Ba3NaN
Band-gap energy: 0 eV

BaBi2Nb2O9
Band-gap energy: 3.3 eV

Cu2BaGeSe4
Band-gap energy: 1.88 eV

BaAl2S4
Band-gap energy: 4.1 eV

Ba2Mg(BO2)6
Band-gap energy: 6.97 eV

BaC6
Band-gap energy: 0 eV